K7NbAs4 exhibits a bandgap of 1.8 eV. For Nb3Pb, the bandgap is zero. Nb0.875Ti0.125 is metallic, so its bandgap is 0 eV. NbSiAs has no bandgap: it is a metal. Nb4NiSi has a bandgap of 0 eV. It is a metal. What is the bandgap of NbNi2Ga? It has none, as it is a metal. NbI5 is a semiconductor with a bandgap of 1.0 eV. GdNbO4 is a wide-gap material whose bandgap is 4.93 eV. $E_g$(LiBi4Nb3O14) = 3.0 eV. NbTe2 is metallic, so its bandgap is 0 eV.